GeS exhibits a band gap of approximately 1.65 eV. Ba8Sn4S15 exhibits a band gap of around 2.31 eV. MnPS3 is known to have a band gap of 3.0 eV. Take the band gap of Pb9Sb8S21 to be 1.5 eV. With a band gap of approximately 2.91 eV, Cs2Ga2S5 is a semiconductor. The band gap of Hf3Co(CuS4)2 is 0.22 eV.